NdZnAsO
Band-gap energy: 1.9 eV

As0.72P0.28
Band-gap energy: 0.17 eV

K7NbAs4
Band-gap energy: 1.8 eV

BaZn2As2
Band-gap energy: 0.23 eV